Eg(Li0.6Ag0.4GaS2) = 3.4 eV. Sulphur is a semiconductor whose band gap is around 2.6 eV. Pu3S4 has a 0.5 eV band gap. What is the band gap of silver sulfite? It is around 3.31 eV. Eg(Cu3AsS3) = 1.0 eV. How wide is the band gap in K2Hg3Sn2S8? It's 2.4 eV. Take the band gap of ZnPS3 to be about 3.4 eV. KBiS2 (alloy) has a band gap of around 1.23 eV. Rhodium sesquisulfide is a semiconductor whose band gap is 0.8 eV. The conduction band of K2Ag2SnS4 lies about 2.66 eV above its valence band.